It takes 3.9 eV to lift an electron across the bandgap of KPb2C2O6F.

KC3 has no bandgap: it is a metal.

Zr2SeC is a metallic conductor, and has no bandgap.

The conduction band of Gd2CCl2 lies 0.39 eV above its valence band.

PrPt2B2C is a metallic conductor, and has no bandgap.

What is the bandgap of C2CoTh? It has none, as it is a metal.